For SrPd₂Bi₂, the band gap is zero.

Eg(CuBiSCl₂) = 1.44 eV.

The valence and conduction bands of Bi₇O₅F₁₁ are separated by 4.05 eV.

Bi₁₂SiO₂₀ exhibits a band gap of about 3.25 eV.

For AgBiTe₂, Eg = 0.3 eV.

SrBi₂Ta₂O₉ is a wide-gap material. Its band gap is 4.0 eV.

BaBiClO₂ is characterized by a band gap of 3.71 eV.

It takes approximately 2.82 eV to lift an electron across the band gap of Ca₄Bi₆O₁₃.

For Cs3Sb1.86Bi0.14Cl9, Eg = 2.88 eV.

TbV₂BiO₈'s band gap is about 2.62 eV.